| composition | unit cell, experimental |
|---|---|
| Ag3SI (R3) | a = 6.904 Å, c = 8.456 Å, 23.27 Å³ per atom |
| AgHg3SbO6 (R-3c, 293 K) | a = 9.627 Å, c = 12.601 Å, 15.32 Å³ per atom |